{"formula": "V (Im-3m): Initial slope dTm/dP of the melting temperature of bcc vanadium at zero pressure (positive: melting point rises with pressure), from the Simon-Glatzel fit Tm = 2183 K x (1 + P/32 GPa)^0.46 to melting points measured between 27 and 85 GPa", "source": "experimental", "value [K/GPa]": 31.4}
{"formula": "Mg (P63/mmc, powder): Approximate slope dT/dP of the hcp-bcc phase boundary of Mg, from resistive heating between 300 and 780 K; negative means that the transition pressure falls as temperature rises", "source": "experimental", "value [K/GPa]": -130}